Table 5. Band gap of some solids
Material	$E_g$ (eV)
Al0.2Ga1.8O3	4.79
UPd2Al3	0
LiSrAlF6	10.4
LiCaAlF6	12.65
GdAl3(BO3)4	7.08
Nb2AlC	0
LaNiAl	0
AlBMo	0
(Al0.11Ga0.89)2O3	4.88
FeGa2.466Al0.534	0.35